Take the forbidden gap of AgBiSeO to be about 0.95 eV.

For K2Ag2SnSe4, the forbidden gap is 1.8 eV.